Reported measurements

- HoCrO3 (Pnma, powder): unit cell (experimental) a = 5.507 Å, b = 7.52 Å, c = 5.232 Å
- GdCo3Ni2 (P6/mmm): unit cell (experimental) a = 4.949 Å, c = 3.98 Å
- V0.15TaS2 (P-3m1, doped, 1T, 300 K): unit cell (experimental) a = 3.363 Å, c = 5.894 Å
- Al4CN3O (Cmc21, 293 K): unit cell (experimental) a = 5.743 Å, b = 8.528 Å, c = 9.094 Å, 12.37 Å³ per atom
- TlFeBr4 (Pnna): unit cell (experimental) a = 7.773 Å, b = 10.275 Å, c = 10.191 Å, 33.91 Å³ per atom
- Rb3Nb2Br9 (P63/mmc): unit cell (experimental) a = 7.587 Å, c = 17.97 Å, 31.99 Å³ per atom
- H10SO8 (P-421c): unit cell (experimental) a = 7.484 Å, c = 6.349 Å, 9.36 Å³ per atom
- Ba2ZnTeO6 (R-3m, 12-layer polytype, powder, 295 K): unit cell (experimental) a = 5.824 Å, c = 28.692 Å